Mn₃Si is metallic, so its band gap is 0 eV. The band gap of Pr₅Si₃ is 0 eV, as it is metallic. With a band gap of approximately 0.79 eV, Mg2Ge0.2Si0.8 is a semiconductor. The band gap in SiSn₂S₄ amounts to around 2.0 eV. It takes 1.12 eV to lift an electron across the band gap of Si. Li₂SrSiS₄ exhibits a band gap of about 3.94 eV.